Hg0.8Cd0.2Te
Band gap: 0.17 eV

KAgCdS2
Band gap: 1.92 eV